{"formula": "Ca2Mn3O8 (C2/m)", "source": "experimental", "unit cell": "11.5 Å³ per atom"}
{"formula": "Fe1.59Ni1.41P (I-4, 295 K)", "source": "experimental", "unit cell": "a = 9.03 Å, c = 4.46 Å"}
{"formula": "MnH8C6N8O4 (Pnnm, 293 K)", "source": "experimental", "unit cell": "a = 5.6 Å, b = 14.23 Å, c = 7.4 Å, 10.9 Å³ per atom"}
{"formula": "Na4NpO5 (I4/m, 298 K)", "source": "experimental", "unit cell": "a = 7.54 Å, c = 4.62 Å, 13.1 Å³ per atom"}
{"formula": "Na2Al2Sb3 (P21/c, 293 K)", "source": "experimental", "unit cell": "28.1 Å³ per atom"}
{"formula": "Na2MgH8S2O12 (P21/c)", "source": "experimental", "unit cell": "10.0 Å³ per atom"}
{"formula": "MnSbSe2Br (Pnma)", "source": "experimental", "unit cell": "a = 10.01 Å, b = 3.97 Å, c = 12.87 Å"}
{"formula": "Na3B6ClO10 (P212121, 296 K)", "source": "experimental", "unit cell": "a = 7.44 Å, b = 9.94 Å, c = 12.8 Å, 11.8 Å³ per atom"}
{"formula": "MnSnPd2 (Fm-3m)", "source": "experimental", "unit cell": "a = 6.38 Å, 16.3 Å³ per atom"}
{"formula": "CeNi4Ga (P6/mmm)", "source": "experimental", "unit cell": "a = 4.94 Å, c = 4.09 Å"}
{"formula": "Sr2Ru0.9Ti0.1O4 (I4/mmm, body-centred tetragonal K2NiF4 type, 300 K)", "source": "experimental", "unit cell": "a = 3.87 Å, c = 12.72 Å"}
{"formula": "Rb2CdO2 (Pbcn)", "source": "experimental", "unit cell": "a = 10.45 Å"}
{"formula": "Zn2B2PbO6 (Pccn, 290 K)", "source": "experimental", "unit cell": "a = 4.97 Å, b = 11.17 Å, c = 10.6 Å, 13.4 Å³ per atom"}
{"formula": "PuRu (Pm-3m)", "source": "experimental", "unit cell": "a = 3.36 Å, 19.0 Å³ per atom"}
{"formula": "Mn5P6H6O18 (P-3c1, 100 K)", "source": "experimental", "unit cell": "a = 10.38 Å, c = 9.4 Å, 12.5 Å³ per atom"}
{"formula": "GdAgSn (P63mc, polycrystal, 295 K)", "source": "experimental", "unit cell": "a = 4.71 Å, c = 7.43 Å"}
{"formula": "Ir0.70Re0.30 (Fm-3m)", "source": "experimental", "unit cell": "a = 3.85 Å"}
{"formula": "NaC2O3N4H9S (P-1, 296 K)", "source": "experimental", "unit cell": "10.4 Å³ per atom"}
{"formula": "Er4Ni13C4 (Cmmm)", "source": "experimental", "unit cell": "a = 11.69 Å, b = 11.97 Å, c = 3.86 Å, 12.9 Å³ per atom"}
{"formula": "YCI (C2/m)", "source": "experimental", "unit cell": "24.0 Å³ per atom"}
{"formula": "P2S2O3 (I-4c2)", "source": "experimental", "unit cell": "a = 9.06 Å, c = 13.55 Å, 19.9 Å³ per atom"}
{"formula": "C12H11S2Si (P21/c, 296 K)", "source": "experimental", "unit cell": "12.2 Å³ per atom"}
{"formula": "Nd0.4Sm0.4Eu0.4Gd0.4Tm0.4Zr2O7 (Fd-3m, pyrochlore)", "source": "experimental", "unit cell": "a = 10.55 Å"}
{"formula": "Sm4Br6O (P63mc, 293 K)", "source": "experimental", "unit cell": "a = 9.86 Å"}